compound	unit cell (measured)
Sn2Ta2O7 (Fd-3m, powder, pyrochlore)	a = 10.47 Å
Co2P2O7 (P21/c, powder, monoclinic alpha, P21/c setting)	a = 8.92 Å, b = 8.37 Å, c = 9.02 Å
Mn0.5Fe0.5PS3 (C2/m, monoclinic layered honeycomb, random Mn/Fe, 300 K)	a = 6.01 Å, b = 10.42 Å, c = 6.76 Å
TiMoP2 (P63/mmc)	a = 3.23 Å, c = 6.41 Å
HoTiTaO6 (Pbcn)	a = 14.56 Å, b = 5.53 Å, c = 5.16 Å
Pt (Fm-3m)	a = 3.92 Å, 15.1 Å³ per atom
C7H9N7 (P-1, 296 K)	a = 3.92 Å, b = 9.72 Å, c = 12.57 Å
Nb3Rh0.3Au0.7 (Pm-3n)	a = 5.18 Å
TbCu2Si2 (I4/mmm, powder, 293 K)	a = 3.98 Å, c = 9.96 Å
Nb2Te4O13 (P-1)	14.5 Å³ per atom
KUO3 (Pm-3m, powder)	a = 4.29 Å
FeCl2C8H8N4 (I4122, powder, tetragonal chiral, 10 K)	a = 7.43 Å, c = 20.36 Å
PuAs (Fm-3m)	a = 5.86 Å
ZnPH3C4N2O3 (P21/c, 293 K)	11.0 Å³ per atom
Sr3Sn0.93N0.74O0.04 (Pm-3m)	a = 5.24 Å
Ca3In4Ni8 (P63mc)	a = 8.99 Å, c = 7.52 Å, 17.5 Å³ per atom
KSO4 (P-1)	14.6 Å³ per atom
CdP4 (P21/c)	a = 5.27 Å, b = 5.19 Å, c = 7.66 Å
YCo2B2 (I4/mmm)	a = 3.56 Å, c = 9.33 Å, 11.8 Å³ per atom
Ti0.99Ru0.01O2 (I41/amd, nanostructure)	a = 3.79 Å
Co0.6Fe0.4Ge (P213, film)	a = 4.66 Å
H2C3S2 (P21/c, 290 K)	14.4 Å³ per atom
Tm0.9Dy0.1Al2 (Fd-3m)	a = 7.78 Å
NdCrGe3 (P63/mmc, 295 K)	a = 6.13 Å, c = 5.69 Å, 18.5 Å³ per atom
Nb0.333Cr0.667 (Im-3m)	a = 3.04 Å
MnCoCuSn (Fm-3m)	a = 6.08 Å
ZrB12 (Fm-3m)	a = 7.39 Å
GdTiGe (P4/nmm)	a = 4.07 Å, c = 7.72 Å, 21.3 Å³ per atom
Nd2AlNO3 (I4mm)	a = 3.7 Å, c = 12.53 Å, 12.3 Å³ per atom
Cs2CdGe3Se8 (P212121, 293 K)	a = 7.7 Å, b = 12.68 Å, c = 17.82 Å, 31.1 Å³ per atom
SmFe11Mo (I4/mmm)	a = 8.56 Å, c = 4.79 Å
C18H12CoN2S2 (P21/c, 272 K)	10.2 Å³ per atom